Laboratory data

HoNi2B2C (I4/mmm, 2 K) | experimental | saturation moment per atom 1.667 μB